Experimental results

Ta7Te24I10 (P-1, 296 K) | experimental | unit cell 32.85 Å³ per atom
TmAl2Pt5 (I4/mmm, polycrystal) | experimental | unit cell a = 4.057 Å, c = 14.923 Å
C8H8N2O3S (P-1, 293 K) | experimental | unit cell 10.17 Å³ per atom
Ge0.6Sn0.4Bi4Te7 (P-3m1, 300 K) | experimental | unit cell a = 4.373 Å, c = 23.956 Å
CaGe1.8Si0.2 (R-3m, trigonal rhombohedral tr6 (CaSi2 type)) | experimental | unit cell a = 3.984 Å
Eu (Im-3m, 5 K) | experimental | unit cell a = 4.551 Å
Tb5Pt2In4 (Pbam, polycrystal, 295 K) | experimental | unit cell c = 3.65 Å
Rb2GaAs2 (P21/c) | experimental | unit cell 34.19 Å³ per atom
FeCl2 (R-3m) | experimental | unit cell a = 3.603 Å, c = 17.536 Å, 21.91 Å³ per atom
KGa2Cl7 (Pna21) | experimental | unit cell a = 11.822 Å, b = 8.944 Å, c = 10.708 Å, 28.30 Å³ per atom
U4Al7Si5 (I4/mmm, 293 K) | experimental | unit cell a = 8.347 Å, c = 16.809 Å, 18.30 Å³ per atom
CaSiSnO5 (C2/c, 300 K) | experimental | unit cell 12.13 Å³ per atom
YbB2Ru3 (P6/mmm) | experimental | unit cell a = 5.454 Å, c = 3.003 Å, 12.89 Å³ per atom
AlHO2 (Pnma) | experimental | unit cell b = 2.845 Å
Ba3Sc2Cu2Se2O5 (I4/mmm, powder) | experimental | unit cell a = 4.182 Å
NH19CoC4P2O13 (P-1, 293 K) | experimental | unit cell 9.29 Å³ per atom
KYb3F10 (Fm-3m) | experimental | unit cell a = 11.431 Å, 13.34 Å³ per atom
La0.55Ho0.45 (R-3m, 9-layer polytype) | experimental | unit cell c = 26.332 Å
Pb2O (Pn-3m) | experimental | unit cell a = 5.38 Å, 25.95 Å³ per atom
CsVP2S7 (C2, 293 K) | experimental | unit cell 24.78 Å³ per atom
C6H3ONClF3 (P21/c, 120 K) | experimental | unit cell 11.95 Å³ per atom
CoH20S2N2O14 (P21/c, 298 K) | experimental | unit cell 8.86 Å³ per atom
Cu0.75Co0.25Fe2O4 (Fd-3m, 298 K) | experimental | unit cell a = 8.401 Å
CaH2O2 (P-3m1, 298 K) | experimental | unit cell a = 3.592 Å, c = 4.905 Å, 10.96 Å³ per atom
CeNiAsO (P4/nmm, powder, tetragonal 1111 (ZrCuSiAs type), 300 K) | experimental | unit cell a = 4.062 Å, c = 8.106 Å
Co2.9Fe1.1N (Pm-3m, 25 nm) | experimental | unit cell a = 3.75 Å
SiH11C5NO (R-3, 293 K) | experimental | unit cell a = 17.862 Å, c = 12.515 Å, 10.11 Å³ per atom
ScInAgPd (Fm-3m) | experimental | unit cell a = 6.58 Å
Li4WO5 (Fm-3m) | experimental | unit cell a = 4.15 Å
BaDy2CuO5 (Pnma) | experimental | unit cell a = 12.206 Å, b = 5.673 Å, c = 7.136 Å, 13.73 Å³ per atom
Ag2F (P-3m1, powder, 20 K) | experimental | unit cell a = 2.977 Å, c = 5.688 Å
HoTiGe (P4/nmm, powder) | experimental | unit cell a = 4.018 Å, c = 7.556 Å